| Material | E_g (eV) |
|---|---|
| LaNiAsO | 0 |
| RbFe2As2 | 0 |
| SrOs4As12 | 0 |
| LaPd2As2 | 0 |